Laboratory data

According to lab measurements, Na2SiO3 (Cmc21) has a unit cell of a = 10.43 Å, b = 6.02 Å, c = 4.81 Å, 12.58 Å³ per atom. In the laboratory, C16H36N54O10 (P21/c, 173 K) shows a unit cell of a = 10.954 Å, b = 19.709 Å, c = 20.404 Å. According to lab measurements, Er5Si4 (P21/c) has a unit cell of 22.14 Å³ per atom. According to lab measurements, Sr2MnGe2S6O (P-421m, powder, 295 K) has a unit cell of a = 9.521 Å, c = 6.2 Å. In the laboratory, U2SbN2 (I4/mmm) shows a unit cell of a = 3.894 Å, c = 12.337 Å, 18.70 Å³ per atom. In the laboratory, Na5LuW4O16 (I41/a, 300 K) shows a unit cell of a = 11.387 Å, c = 11.282 Å, 14.07 Å³ per atom. In the laboratory, La0.3Y0.7FeAsO (P4/nmm, tetragonal 1111 (ZrCuSiAs type)) shows a unit cell of a = 3.962 Å, c = 8.597 Å. In the laboratory, Na2TiFeP3O12 (P213) shows a unit cell of a = 9.837 Å, 12.52 Å³ per atom. According to lab measurements, TiO2 (I41/amd, nanostructure) has a unit cell of a = 3.788 Å, c = 9.508 Å. In the laboratory, UCo0.98Ru0.02Al (P-62m, 295 K) shows a unit cell of a = 6.691 Å, c = 3.966 Å. In the laboratory, SrMnO3 (Pm-3m, polycrystal, 95.8% dense, 170 K) shows a unit cell of a = 3.799 Å. According to lab measurements, Mo0.809Zr0.034B2 (P6/mmm) has a unit cell of a = 3.045 Å, c = 3.159 Å. According to lab measurements, ErGa2 (P6/mmm) has a unit cell of a = 4.18 Å, c = 4.016 Å, 20.26 Å³ per atom. In the laboratory, Fe1.83V0.92Al1.25 (Fm-3m) shows a unit cell of a = 5.766 Å. In the laboratory, RbAu5 (P6/mmm) shows a unit cell of a = 5.762 Å, c = 4.442 Å, 21.29 Å³ per atom. In the laboratory, LiNbO3 (R3c) shows a unit cell of a = 5.15 Å, c = 13.865 Å, 10.62 Å³ per atom. In the laboratory, KRb2VF6 (Fm-3m) shows a unit cell of a = 8.855 Å, 17.36 Å³ per atom. According to lab measurements, KAl2Br7 (P21/c) has a unit cell of 34.86 Å³ per atom. According to lab measurements, InBiS3 (Pnma, film, 500 nm) has a unit cell of a = 9.927 Å, b = 3.889 Å, c = 13.222 Å. According to lab measurements, BaSiPd (P213) has a unit cell of a = 6.662 Å. According to lab measurements, LiFeP (P4/nmm) has a unit cell of c = 6.041 Å. According to lab measurements, Co4GeP4H12O22 (P21/c, 173 K) has a unit cell of 9.06 Å³ per atom. According to lab measurements, Sc5Pb3 (P63/mcm) has a unit cell of a = 8.467 Å, c = 6.158 Å, 23.90 Å³ per atom. According to lab measurements, Rb2LiVS4 (Fddd) has a unit cell of a = 5.813 Å, b = 13.083 Å, c = 23.164 Å.